UIr3 has no bandgap: it is a metal.

For UFe2Si2, the bandgap is zero.

What is the bandgap of MnU6? It has none, as it is a metal.

UGa5Ni is a metallic conductor, and has no bandgap.

It takes about 0.09 eV to lift an electron across the bandgap of TmSbPd.

TmIn3 has no bandgap: it is a metal.